E_g(GeI2) = 2.59 eV. CsIO2F2 exhibits a band gap of 4.5 eV. The band gap of La2IOs2 is 0 eV, as it is metallic. The valence and conduction bands of Hg3S2I2 are separated by around 2.25 eV. The band gap is 2.3 eV in SbI3, against 1.2 eV in CuTe2I.